Reported measurements

compound, source, smallest direct gap [eV]
"SrDyCuSe3 (Pnma, powder, optical absorption)", experimental, 2.14
"Ga2NiS4 (P-3m1, direct absorption edge against temperature, 0 K)", experimental, 1.71